Measured properties

[experimental] Fe3GeTe2 (P63/mmc, 2 K): Orbital moment per Fe atom (site average, parallel to the spin, the value itself and not a change) in Fe3-δGeTe2 with δ = 0.16 Fe vacancies per formula unit, at 2 K and 6 T: value = 0.15 muB per Fe
[experimental] Tl(FeSe)2 (I4/mmm): Net saturation moment per Fe atom (from bulk magnetisation; not the local moment) in TlCu1.55Fe0.45Se2, where Cu replaces 77.5% of the Fe: value = 0.66 muB per Fe